The energy gap in CuGaSSe amounts to approximately 2.08 eV.

BaHgSnSe₄ (E_g = 1.98 eV) is a semiconductor.

Tl₄SnSe₄ is a semiconductor whose energy gap is 1.5 eV.

The energy gap of Ta₂Se is 0 eV, as it is metallic.

What is the energy gap of GeS0.63Se0.37? It is around 1.42 eV.

The accepted value for the energy gap of Gd₄Ti(SeO)₄ is approximately 0.38 eV.